What is the gap of KSb5S8? It is 1.82 eV.

KCeSiS4 and K2Au2SnS4 have gaps of 2.68 and 2.78 eV, respectively.

For In6S7, the gap is 0.64 eV.

For Ni3S2, the gap is zero.

The conduction band of Cd4GeS6 lies 2.52 eV above its valence band.